composition	value (measured) [% of Ru sites (nominal)]
RuSe2 (Pa-3, powder): Solubility limit of Ir in pyrite RuSe2 made by solid-state reaction at 1100 °C, as the nominal share of Ru replaced (that sample refined to 16% Ir); with more Ir the product separates into pyrite RuSe2 and orthorhombic IrSe2	20